In the laboratory, KClO4 (Pnma) shows an elastic constant C22 of 29 GPa.

In the laboratory, BiB3O6 (C2, alpha, monoclinic, 300 K) shows an elastic constant C22 of 47 GPa.